Al₂Y
Band gap: 0 eV

yttrium aluminum borate
Band gap: 7.5 eV